Cs3Bi2Br6.75Cl2.25 (E_g = 2.67 eV) is a semiconductor. How wide is the gap in BiOBr0.625I0.375? It's 1.84 eV. Bismuth sulfide bromide (BiSBr) is a semiconductor. Its gap is about 1.88 eV. With a gap of approximately 1.43 eV, Cs2SnI3Br3 is a semiconductor.